| compound | elastic constant C33 [GPa], experimental |
|---|---|
| URu2Si2 (I4/mmm, ThCr2Si2-type body-centered tetragonal) | 313 |
| Fe2SiO4 (Pnma) | 267 |
| Gd2SiO5 (P21/c) | 251 |
| NbP (I41md, tetragonal non-centrosymmetric, 77 K) | 270 |